Values from experiment

## K (Im-3m, 6 K)
Measured results
elastic constant C11: 4.2 GPa

## NiO (Fm-3m)
Measured results
elastic constant C11: 270 GPa

## CeNiSn (Pnma, 100 K)
Measured results
elastic constant C11: 129 GPa

## Nb0.75Mo0.25 (Im-3m, 298 K)
Measured results
elastic constant C11: 284 GPa